ThIr
Band gap: 0 eV

ThTeO
Band gap: 1.45 eV

Th3P4
Band gap: 0.43 eV

ThSO
Band gap: 2.22 eV

ThS
Band gap: 0 eV

Ba2ThS6
Band gap: 2.46 eV